Laboratory data

| compound | unit cell, measured |
|---|---|
| Ca2GeO4 (I41/acd, powder, Ruddlesden-Popper n=1, octahedrally rotated, 24 K) | a = 5.217 Å, c = 23.858 Å |